The band gap of Ce₃Sn₇ is 0 eV, as it is metallic. What is the band gap of K₂Hg₃Sn₂S₈? It is around 2.4 eV. Take the band gap of AgIn0.95Sn0.05O2 to be 2.05 eV. K₂Sn₂S₅ is characterized by a band gap of approximately 2.36 eV. The band gap of SnZrSe₃ is 1.07 eV. The valence and conduction bands of K₂Na₂Sn₃S₈ are separated by 2.38 eV.